The conduction band of LaMnO3 lies around 1.1 eV above its valence band.

Li2MnO3 is known to have a band gap of about 2.17 eV.

The valence and conduction bands of Mn4Si7 are separated by 0.6 eV.

Mn3P is metallic, so its band gap is 0 eV.

Mn2Ga2S5 has a 1.58 eV band gap.

It takes 1.2 eV to lift an electron across the band gap of BiMn2O5.